compound	unit cell (experimental)
YTiO3 (Pnma, 127 K)	a = 5.69 Å, b = 7.58 Å, c = 5.32 Å, 11.5 Å³ per atom
K3ScMo3O12 (Pca21)	a = 10.87 Å, b = 9.33 Å, c = 13.63 Å, 18.2 Å³ per atom
Y4MnGa6Ge6 (Im-3m, 100 K)	a = 8.56 Å, 18.5 Å³ per atom
Si0.806Ge0.194B3 (Imma, 100 K)	a = 8.4 Å, b = 12.61 Å, c = 6.22 Å
NbSeBr3 (P2/c, 293 K)	28.3 Å³ per atom
DyH4I3O11 (P-1, 293 K)	13.3 Å³ per atom
CeAl1.02Si0.98 (I41/amd)	a = 4.25 Å, c = 14.51 Å
NiSbS (P213)	a = 5.93 Å